Cs2SnCl5.11Br0.89
Bandgap: 4.42 eV

C16H24Br2Cl2CuN2
Bandgap: 2.09 eV

K2PdCl4
Bandgap: 1.83 eV

CsPb2Cl0.93Br4.07
Bandgap: 3.88 eV

Cs2BiAgCl6
Bandgap: 2.77 eV

Cs2SnCl5.77Br0.23
Bandgap: 4.63 eV